The conduction band of indium germanate lies 4.43 eV above its valence band.

With a bandgap of 0.64 eV, Ba2Cr4GeSe10 is a semiconductor.

Hg2GeTe4 is characterized by a bandgap of about 0.4 eV.

$E_g$(BaCdGeS4) = 2.58 eV.

Barium digermanide ($E_g$ = 1.0 eV) is a semiconductor.

La2Rh3Ge5 is a metallic conductor, and has no bandgap.